Consider Sr2GaSbO6, which has a band gap of around 3.83 eV. For SrRu4Sb12, the band gap is zero. The band gap of Li2SrSnS4 (3.1 eV) is narrower than that of SrY2O4 (6.1 eV). It takes around 3.5 eV to lift an electron across the band gap of Sr2MnGe2O7. Sr3AlSb3 exhibits a band gap of 0.7 eV. The band gap of Sr is 0 eV, as it is metallic. Take the band gap of SrEr2S4 to be about 3.54 eV. E_g(Sr1.31Pb0.69GeSe4) = 1.65 eV. Sr3BiN is a semiconductor whose band gap is approximately 0.89 eV.